SnPbO₃ is a semiconductor with a band gap of 2.8 eV.

Take the band gap of strontium pyroniobate to be 3.9 eV.

With a band gap of 1.7 eV, Cu₂PbO₂ is a semiconductor.

LiNb0.11Ta0.89O3 is characterized by a band gap of approximately 4.01 eV.

Ferric vanadate (FeVO₄) is a semiconductor with a band gap of about 2.1 eV.

For LaNiPO, the band gap is zero.